The band gap of EuGa2Te4 is about 1.1 eV. How wide is the band gap in AgGa0.5In0.5Se2? It's 1.4 eV. GaP0.5As0.5 has a 2.03 eV band gap. The band gap of LaGaO3 is approximately 4.4 eV. ZnGeGaN3 is characterized by a band gap of approximately 3.03 eV. For Ga0.938In0.062As0.059Sb0.941, the band gap is approximately 0.64 eV.